| Crystal | Eg (eV) |
|---|---|
| Pb4Pt | 0 |
| GeLaPt | 0 |
| Pt | 0 |
| PtSn | 0 |
| PtGa2 | 0 |
| PtFe | 0 |